- GaP (P63mc, nanostructure, 4 K): Linear coefficient A of the energy of the 2.251 eV bound-exciton (gamma) photoluminescence line of wurtzite GaP under uniaxial strain e along the c axis (tension positive, up to 6%), in the fit E = E0 + A e + B e^2 with B = -30.8 eV. Negative means a redshift under tension. The line comes from a localized state resonant in the conduction band and does not follow the fundamental gap: value (experimental) -2.511 eV per unit strain